Ag₃AsO₄ is a semiconductor whose bandgap is approximately 1.55 eV. For Cs1.96K0.04AgBiBr6, $E_g$ = 1.75 eV.